RbPbPSe₄
Band gap: 2.07 eV

SrP₂
Band gap: 1.3 eV

Cd3As1.32P0.68
Band gap: 0.23 eV

Cs₅P₅Se₁₂
Band gap: 2.17 eV

GaAs0.4P0.6
Band gap: 2.1 eV

cadmium phosphide (Cd₃P₂)
Band gap: 0.55 eV